ZrAs has an energy gap of 0 eV. It is a metal.

SiZr3 has no energy gap: it is a metal.